For CuNbN2, the forbidden gap is approximately 1.3 eV.

Consider Ca5As2(NH)2, which has a forbidden gap of about 2.01 eV.

The accepted value for the forbidden gap of C24H56BiI9N4 is about 1.58 eV.

Li0.95Zn0.05Ge1.95Ga0.05N3 possesses a forbidden gap of about 3.81 eV.

Consider SrSi6N8, which has a forbidden gap of about 3.6 eV.

SrTiN2 is a semiconductor. Its forbidden gap is about 1.63 eV.

Indium(III) nitride is characterized by a forbidden gap of about 0.7 eV.

E_g(Bi2O2NCN) = 1.8 eV.

With a forbidden gap of 0.93 eV, trititanium tetranitride is a semiconductor.

Mg0.457Mn0.543SiN2 has a forbidden gap of 3.6 eV.